The energy gap in Ba2B5O9Cl amounts to around 6.56 eV.

Zr4Rh2O has an energy gap of 0 eV. It is a metal.

SrNb2O6 is a wide-gap material with an energy gap of 4.18 eV.

The energy gap of BiGdO3 is 2.25 eV.

Bi4ClI3O4 is a semiconductor whose energy gap is 1.81 eV.

How wide is the energy gap in LaTaON2? It's approximately 2.0 eV.